HoNi₂B₂C has a band gap of 0 eV. It is a metal.

Ho₂S₃ is known to have a band gap of around 2.58 eV.

HoB₆ is a metal, with no band gap.

Take the band gap of Hg₃Bi₂S₂Cl₈ to be 3.26 eV.

CuHgSCl is a semiconductor. Its band gap is 1.52 eV.

KHgSbSe₃ is known to have a band gap of around 1.85 eV.